Table 1. Energy gap of some solids
Material	Eg (eV)
Na6ZnS4	3.47
BaSrZnWO6	3.5
K2ZnSe2	3.4
Cu2ZnSnS1.84Se2.16	1.27
Li2ZnGeS4	4.07
Sr(ZnSb)2	0.27
Zn0.07Ga0.93N0.93O0.07	2.89
SmZnAsO	1.9
ZnSnP14	1.6
CaZn2N2	1.9